Measured properties

In the laboratory, CeB6 (Pm-3m, (111) face, 300 K) shows a work function of 3.44 eV.
According to lab measurements, Mo (Im-3m, (111) face) has a work function of 4.52 eV.
In the laboratory, Ti (P63/mmc, (0001) face) shows a work function of 4.45 eV.